CePdAl3 has a gap of 0 eV. It is a metal. Pd is a metal (Eg = 0 eV). FePd3 has a gap of 0 eV. It is a metal. PdTh2 is a metallic conductor, and has no gap. What is the gap of GdPdBi? It is 0.08 eV. LaPdSi3 has no gap: it is a metal.